BiSI has a 1.63 eV forbidden gap. The valence and conduction bands of Cs3Sb2I9 are separated by about 2.04 eV. The forbidden gap is 2.8 eV in TlI, against 2.3 eV in C22H18NPCuI. CsSnIBr2 possesses a forbidden gap of around 1.65 eV. Cs2Sn2Br3I3 is a semiconductor whose forbidden gap is 1.56 eV.